Experimental results

Researchers measured Fe (Im-3m, 298.15 K) and found that its standard entropy is 27.3 J/(mol K).

Researchers measured Fe1.04Se (P4/nmm, 298.15 K) and found that its standard entropy is 72.09 J/(mol K).

Researchers measured LaS (Fm-3m, 298.15 K) and found that its standard entropy is 73.2 J/(mol K).

Researchers measured SrMoO4 (I41/a, 298.15 K) and found that its standard entropy is 136.6 J/(mol K).